C7H9Cl3GaN (P-1, 143 K) | measured | unit cell 13.16 Å³ per atom
KPH4C2O6 (P21, 90 K) | measured | unit cell 10.80 Å³ per atom
TlSe (I4/mcm) | measured | unit cell a = 8.02 Å, c = 7 Å
BaFe2P4O14 (C2/c, 298 K) | measured | unit cell 12.44 Å³ per atom